Measured properties

- LuBO3 (R-3c, powder, in the basal plane, 293 K): linear thermal expansion coefficient (experimental) -0.33 10⁻⁶/K
- CaMg(SiO3)2 (C2/c, 297 to 1273 K): linear thermal expansion coefficient (experimental) 11.1 10⁻⁶/K
- BaCN2 (I4/mcm, tetragonal, in the basal plane, 290 K): linear thermal expansion coefficient (experimental) 15 10⁻⁶/K
- Mo0.786V0.214 (Im-3m, 310 to 1273 K): linear thermal expansion coefficient (experimental) 6.867 10⁻⁶/K
- Dy (P63/mmc, in the basal plane, 295 K): linear thermal expansion coefficient (experimental) 7.1 10⁻⁶/K
- FeWO4 (P2/c, 298 K): linear thermal expansion coefficient (experimental) 8.33 10⁻⁶/K
- NaCrSi2O6 (C2/c, along b, 297 to 873 K): linear thermal expansion coefficient (experimental) 9.46 10⁻⁶/K
- Pt0.678Rh0.322 (Fm-3m, 293 K): linear thermal expansion coefficient (experimental) 8.773 10⁻⁶/K
- UNiGa (P-62m, 300 K): linear thermal expansion coefficient (experimental) 11.3 10⁻⁶/K
- NaCoO2 (R-3m, powder, O3-type layered, along c, 300 K): linear thermal expansion coefficient (experimental) 17.1 10⁻⁶/K
- AlSi2HO6 (P-1, powder, along a, 298 K): linear thermal expansion coefficient (experimental) 5.5 10⁻⁶/K
- PbSO4 (Pnma, along c, 300 K): linear thermal expansion coefficient (experimental) 12.3 10⁻⁶/K